Take the forbidden gap of osmium diphosphide (OsP₂) to be 1.2 eV.

Ag₆Ge₁₀P₁₂'s forbidden gap is around 0.76 eV.

Ti₂Te₂P has no forbidden gap: it is a metal.

Gallium(III) phosphate (GaPO₄) has a forbidden gap of 7.1 eV.